Experimental results

composition, source, unit cell
KBa4Bi3O (I4/mcm), measured, "a = 8.968 Å, c = 16.664 Å"